| Crystal | Eg (eV) |
|---|---|
| SiB3 | 2.0 |
| LiAlB14 | 1.82 |
| BiB2O4F | 4.43 |
| YRh3B | 0 |
| CsBe2BO3F2 | 8.23 |
| AlBMo | 0 |